{"formula": "Al (Fm-3m, polycrystal, 273 K): relative decrease of a wire's resistivity per atmosphere of hydrostatic pressure (positive means that it falls), at low pressure and 0 °C, corrected for the change of dimensions", "source": "experimental", "value [× 10⁻⁶ per atm]": 4.3}